The conduction band of ZnBi2O6 lies approximately 1.8 eV above its valence band.

How wide is the band gap in Mg0.27Zn0.73O? It's about 3.92 eV.

Cu2Ga2.4ZnS5.6 ($E_g$ = 2.3 eV) is a semiconductor.

Ba1.25Sr0.75ZnWO6 ($E_g$ = 3.34 eV) is a wide-gap material.

ZnTiO3 has a 3.1 eV band gap.

Zn0.4Mg0.6WO4 is a wide-gap material with a band gap of 4.76 eV.